ThTeO
Band gap: 1.45 eV

SiBiTe3
Band gap: 0.25 eV

Bi2Te2S
Band gap: 0.22 eV

Ta4Pd3Te16
Band gap: 0 eV

IrTe2
Band gap: 0 eV

Cd(InTe2)2
Band gap: 1.15 eV

Bi2TeSe2
Band gap: 0.25 eV

Ce2TeO2
Band gap: 2.1 eV

Sr2CdTeO6
Band gap: 3.8 eV

Ba2YInTe5
Band gap: 1.36 eV